| Material | Forbidden gap (eV) |
|---|---|
| SbSeBr | 1.84 |
| Pb2BO3Br | 3.33 |
| BiBr | 0.22 |
| CsPbBr2.4Cl0.6 | 2.41 |